Measured properties

compound, source, magnetic order
"Sr2FeO4 (I4/mmm, an elliptical cycloid with k = (0.137, 0.137, 0), at 1.8 K, by neutron diffraction, on a powder)", measured, antiferromagnetic
CaVO3 (Pnma), measured, none
"FeCl2C8H8N4 (I4122, powder, tetragonal chiral, 1.6 K)", measured, antiferromagnetic
"MnCO3 (R-3c, calcite type)", measured, antiferromagnetic
"EuAgAs (P63/mmc, k = (0, 0, 1/2), at 5 K, by neutron diffraction, on a single crystal)", measured, antiferromagnetic
"PrCoGe (P4/nmm, down to 1.6 K, by magnetic susceptibility and neutron diffraction, on a powder)", measured, none
"AlDy (Pbcm, at 4.2 K, by magnetisation measurements)", measured, antiferromagnetic
"FeGeO3 (C2/c, at 4 K, by neutron diffraction, on a powder)", measured, antiferromagnetic
"Gd11Ni4In9 (Cmmm, of the Gd moments, at low temperature, for Gd)", measured, ferrimagnetic
"BiNp (Fm-3m, in a triple-k type-I pattern, by inelastic neutron scattering, on a single crystal, at low temperature)", measured, antiferromagnetic
"Mn2Mo3O8 (P63mc, polar hexagonal)", measured, ferrimagnetic
"TbSiPt (Pnma, at low temperature)", measured, antiferromagnetic
"SSeU (Pnma, at 2 K, by SQUID magnetometry, on a single crystal)", measured, ferromagnetic
"CaFe4As3 (Pnma, at low temperature)", measured, antiferromagnetic
"Ba6Cr2S10 (P-62c, powder, hexagonal, dimerized face-sharing CrS6 chains, 4 K)", measured, antiferromagnetic
"NdRhIn5 (P4/mmm, tetragonal HoCoGa5 type, 1.6 K)", measured, antiferromagnetic
"KNiF3 (Pm-3m, in a G-type pattern)", measured, antiferromagnetic
"HoSi2Pd2 (I4/mmm, in a sine-wave modulated pattern, by neutron diffraction, on a powder, at low temperature)", measured, antiferromagnetic
"EuPd2Si1.79Ge0.21 (I4/mmm, ThCr2Si2-type tetragonal)", measured, antiferromagnetic
"FeWO4 (P2/c, doubling the 4.73 Å axis, at 30 K, by neutron diffraction, on a powder)", measured, antiferromagnetic
"CeVO3 (Pnma, of the V moments, in a C-type pattern, for V)", measured, antiferromagnetic
"Na4FeO4 (P-1, collinear, with a doubled cell, at 2 K, by neutron diffraction, on a powder)", measured, antiferromagnetic
"YTiSi (P4/nmm, a Pauli paramagnet)", measured, none
"MgV2O4 (Fd-3m, k = (0, 0, 1), by neutron diffraction, on a single crystal, at low temperature)", measured, antiferromagnetic